Values from experiment

As measured, CaH4Cl2O2 (Pbcn) is found to have a unit cell of a = 5.893 Å, b = 7.469 Å, c = 12.07 Å, 14.76 Å³ per atom. As measured, YbB12 (Fm-3m, 110 K) is found to have a unit cell of a = 7.46 Å, 7.98 Å³ per atom. CuCl (F-43m) was studied experimentally, and its unit cell equals a = 5.42 Å, 19.90 Å³ per atom. H5C6BrO3 (P21/c, 150 K) was studied experimentally, and its unit cell equals 11.84 Å³ per atom.